Cd3P2
Forbidden gap: 0.55 eV

YFe4P12
Forbidden gap: 0 eV

InP
Forbidden gap: 1.35 eV

CsCuPSe3
Forbidden gap: 2.44 eV

YRu4P12
Forbidden gap: 0 eV

AgZnPS4
Forbidden gap: 2.76 eV

Cu6PS5Br
Forbidden gap: 2.2 eV

Cs2SnP2Se6
Forbidden gap: 2.06 eV

Cs2MnP2Se6
Forbidden gap: 2.19 eV

MnPS3
Forbidden gap: 3.0 eV